The conduction band of K3Ta3B2O12 lies 4.0 eV above its valence band.

B4.3C exhibits a band gap of approximately 2.09 eV.

LuB2Ru3 has a band gap of 0 eV. It is a metal.

The band gap of CeIr3B2 is 0 eV, as it is metallic.